Values from experiment

composition, source, optical gap [eV]
"Cs2NaEuCl6 (Fm-3m, nanostructure, UV-vis absorption)", lab-measured, 3.61
"Li3VO4 (Pmn21, UV-visible transmission edge)", lab-measured, 3.87
"PbI2 (P63mc, nanostructure, 3 layers, 3 nm, exciton photoluminescence peak wavelength, 4 K)", lab-measured, 2.58
"Na2FeH4C5(N2O)3 (Pnnm, polarized absorption, along a, 100 K)", lab-measured, 2.45
"PbTe0.9993I0.0007 (Fm-3m, diffuse reflectance (DRIFTS), 295 K)", lab-measured, 0.31
"WS0.88Se1.39 (P-6m2, 1 layer, A exciton absorption peak)", lab-measured, 1.73
"Ba2In2O5 (Ima2, at an unstated temperature, by diffuse reflectance spectroscopy, on a polycrystal)", lab-measured, 2.94
"CsPb2Cl3.57Br1.43 (I4/mcm, diffuse reflectance onset)", lab-measured, 4.1
"WSe2 (P63/mmc, monolayer, monolayer 1H, photoluminescence, 4 K)", lab-measured, 1.73
"LiF (Fm-3m, lowest exciton)", lab-measured, 12.6